| formula | migration barrier [eV], experimental |
|---|---|
| CsCl (Pm-3m, for a caesium vacancy, from 200 to 460 °C, from self-diffusion and ionic conductivity, on a single crystal, for Cs) | 0.6 |